Silver bromide is characterized by a band gap of 2.6 eV. Ag6PS5Cl has a 2.01 eV band gap. Ba3In2Ag2Se2O5 possesses a band gap of 1.44 eV. AgPbSbS3 possesses a band gap of 1.5 eV. For silver metaperiodate (AgIO4), the band gap is approximately 1.69 eV. The band gap in Cu0.8Ag0.2In5S8 amounts to 1.34 eV.